| Compound | $E_g$ (eV) |
|---|---|
| TlTaS3 | 0.78 |
| Ho2S3 | 2.58 |